The bandgap of Ga0.85In0.15Se (1.89 eV) is narrower than that of calcium gallium sulfide (4.2 eV).

With a bandgap of around 0.43 eV, Ca5Ga2Sb6 is a narrow-gap material.

Nb3Ga is a metallic conductor, and has no bandgap.

Take the bandgap of gallium mononitride (GaN) to be 3.4 eV.

With a bandgap of 2.84 eV, mercury gallium sulfide is a semiconductor.

The bandgap of indium gallium zinc oxide (InGaZnO4) is 3.5 eV.

Ga0.8In1.2Se3 is a semiconductor whose bandgap is 2.19 eV.

How wide is the bandgap in GaAs0.6P0.4? It's approximately 1.91 eV.

How wide is the bandgap in ZnGa6Pb5S15? It's 2.32 eV.